CaBi3 has no band gap: it is a metal.

How wide is the band gap in Li3CaMnN3? It's about 1.19 eV.

The accepted value for the band gap of Ba0.928Ca0.072Si2 is approximately 1.17 eV.

Consider Ca5Al2Sb6, which has a band gap of approximately 0.5 eV.